| Crystal | Band gap (eV) |
|---|---|
| Cs2O | 2.0 |
| Cs2SnBr4.25Cl1.75 | 3.33 |
| Cs3ZnI5 | 4.33 |
| Cs2TeBr6 | 2.2 |